composition, source, Debye temperature [K]
"Al5Co2 (P63/mmc, calorimetric)", lab-measured, 601